Some typical values of the forbidden gap are 0 eV for Hg3K, 3.4 eV for K2ZnSe2, 3.06 eV for K2Mg0.5Zn2.5Se4, 2.4 eV for KAgTeS3, 2.17 eV for potassium hexabromotellurate (K2TeBr6), 1.93 eV for K2Cd2Te3, 2.43 eV for K2Ag2Sn2S6, 3.91 eV for KSr4B3O9, 2.4 eV for K2Hg3Sn2S8 and 10.86 eV for potassium calcium trifluoride (KCaF3).